Measured properties

Nb3Ir (Pm-3n) was studied experimentally, and its unit cell equals a = 5.134 Å, 16.92 Å³ per atom.
As measured, Na3H5Se4O16 (P-1) is found to have a unit cell of 12.28 Å³ per atom.
As measured, CuH6C2NO2F2 (C2/c, 298 K) is found to have a unit cell of 9.65 Å³ per atom.
Ba2Mn2Sb2O (P63/mmc, powder, 295 K) was studied experimentally, and its unit cell equals a = 4.703 Å, c = 19.94 Å.